Mg₃As₂'s band gap is around 2.6 eV. RbZn₄As₃ is a semiconductor. Its band gap is 0.58 eV. For As, the band gap is 0.3 eV. How wide is the band gap in RuPAs? It's 0.8 eV. For Rb₇NbAs₄, Eg = 1.8 eV. The conduction band of GaAs0.6P0.4 lies about 1.91 eV above its valence band. The accepted value for the band gap of CuPbAsS₃ is 1.33 eV. The band gap of FeAs₂ is about 0.2 eV. The band gap in AsSBr amounts to approximately 2.5 eV. SrNi₅As₃ has no band gap: it is a metal.